Table 6. Band gap of some solids
Material	E_g (eV)
lithium iron(III) diphosphate (LiFeP2O7)	2.58
iron germanium sulfide (Fe2GeS4)	1.36
Bi2Fe4O9	2.1
Ca4Al2O6Fe2As2	0